| Compound | Bandgap (eV) |
|---|---|
| La2SnSe5 | 1.65 |
| Sr1.3Pb0.7GeSe4 | 1.65 |
| Ba2As2Se5 | 1.45 |
| Gd1.05Sc0.95Se3 | 1.2 |
| GeS0.39Se0.61 | 1.33 |
| LaS1.86Se0.14 | 2.5 |
| Pb2V3Se5O18 | 3.14 |
| PbTe0.6Se0.35S0.05 | 0.31 |
| tin(II) selenide | 0.9 |
| Sr1.31Pb0.69GeSe4 | 1.65 |